The band gap of Ti3Se4 is 0 eV, as it is metallic.

Cu2CdGeS3.2Se0.8 is a semiconductor. Its band gap is 1.88 eV.

TaSSe is metallic, so its band gap is 0 eV.

The conduction band of Na4SnSe4 lies around 2.17 eV above its valence band.

For Ba(CuSe)2, Eg = 1.63 eV.

Tl2SiSe3 exhibits a band gap of about 2.1 eV.

What is the band gap of Nd4Se3O4? It is 1.87 eV.

For CsCu5Se3, the band gap is 1.4 eV.

The band gap in Ba2As2Se5 amounts to 1.45 eV.

Take the band gap of Ga0.2In1.8Se3 to be 1.98 eV.